The bandgap is 6.39 eV for KZn2BO3Cl2 and 2.69 eV for ZnBi12O20.